According to lab measurements, ErZnPt (Pnma) has a unit cell of a = 6.869 Å, b = 4.078 Å, c = 8.104 Å.
In the laboratory, Rb2TaCuSe4 (Fddd) shows a unit cell of c = 24.653 Å.
In the laboratory, YbC4NO9 (P2/c, 293 K) shows a unit cell of 14.50 Å³ per atom.
In the laboratory, Cs2AgSbBr6 (Fm-3m, film, 295 K) shows a unit cell of a = 11.184 Å.
According to lab measurements, NaZnP2HClO7 (P41212) has a unit cell of a = 7.687 Å, c = 20.529 Å, 11.66 Å³ per atom.
In the laboratory, C5H11PN2F4 (P-1, 173 K) shows a unit cell of 8.93 Å³ per atom.
According to lab measurements, H8PdC6N2Cl2 (P2/c, 296 K) has a unit cell of 11.60 Å³ per atom.
In the laboratory, C3H2AgN3O2 (C2, 298 K) shows a unit cell of 12.08 Å³ per atom.